Experimental results

## Sn (I41/amd, film, 1 K): Relative shift with hydrostatic pressure, d ln(ω)/dP, of the singularity at 15.9 meV in the phonon spectrum of β-Sn, between 0 and about 10 kbar at 1 K (positive means stiffening on compression; uncertainty about 10%)
Experimental results
value: 4.2 1e-6 1/bar